Measured properties

- TiAu (Pmma, orthorhombic Pmma, for Ti): ordered moment (lab-measured) 0.15 μB
- Ba2PrRuO6 (P21/c, give or take 0.2, at 7 K, by neutron diffraction, for Ru): ordered moment (lab-measured) 2 μB
- BaNiF4 (Cmc21, roughly, at 4.2 K, by neutron diffraction, on a powder, for Ni): ordered moment (lab-measured) 2 μB
- ErMn2Ge2 (I4/mmm, powder, for Mn, 4.2 K): ordered moment (lab-measured) 2.3 μB
- UPtGa5 (P4/mmm, tetragonal, for U): ordered moment (lab-measured) 0.25 μB
- PrMgPb (I4/mmm, powder, for Pr, 2 K): ordered moment (lab-measured) 1.8 μB
- Ba3NdRu2O9 (C2/c, 6-layer polytype, powder, for Nd, 10 K): ordered moment (lab-measured) 1.6 μB
- Mn2.85Ga1.15 (I4/mmm, for Mn): ordered moment (lab-measured) 1.6 μB